Table 3. Bandgap of some solids
Material	$E_g$ (eV)
metallic uranium (U)	0
UCoAl	0
UCu₅	0
UGe₃	0
UFe₂Si₂	0
Ni₂SnU₂	0
GeV₄S₈ (F-43m)	0.3
scandium vanadate	3.49
Ti0.9532V0.0468O2	3.12
Ti0.995V0.005O2	3.21